Lithium cesium molybdate (CsLiMoO₄) exhibits a band gap of about 4.2 eV.

Take the band gap of Cs₂Au₂Br₆ to be approximately 1.6 eV.